Take the gap of LiVCuO4 to be 2.15 eV. Na2CaV4O12 possesses a gap of 2.92 eV. Sr2Sb2O7's gap is approximately 4.0 eV. La2TeO6 has a gap of 4.3 eV. It takes 2.0 eV to lift an electron across the gap of CrO3. With a gap of around 3.55 eV, CoGa2O4 is a wide-gap material. Nb0.78Ta0.22CuO3 ($E_g$ = 1.97 eV) is a semiconductor. Another example is AgCNO, with a gap of 4.0 eV. The conduction band of Cu2OSeO3 lies around 2.5 eV above its valence band. Lu0.5Nd0.5VO4 is known to have a gap of about 3.65 eV.